TaAl3
Band gap: 0 eV

Ta2O5
Band gap: 4.0 eV

Cu3TaSe4
Band gap: 2.35 eV

Tb2O3
Band gap: 3.8 eV

TbB12
Band gap: 0 eV

KTbSe4
Band gap: 1.65 eV